DyBi has a band gap of 0 eV. It is a metal. Consider DyCrO3, which has a band gap of 3.28 eV. Dy2O2Bi has no band gap: it is a metal. Another example is CdDy2S4, with a band gap of approximately 2.5 eV. CsZnDyTe3's band gap is 2.12 eV. For Dy4O4Se3, the band gap is about 1.32 eV. DyVO4's band gap is 3.72 eV. Consider TlDyP2Se6, which has a band gap of 2.03 eV. The conduction band of DyOBr lies 5.41 eV above its valence band. What is the band gap of Dy? It has none, as it is a metal.